Some typical values of the band-gap energy are 2.25 eV for BiGdO3, 3.24 eV for Bi2O2(OH)(NO3), 2.41 eV for Ba3ScInO5Cu2S2, 1.8 eV for NaRhO2, 0.7 eV for Ba8Al2IrO14 and 4.06 eV for magnesium wolframate (MgWO4).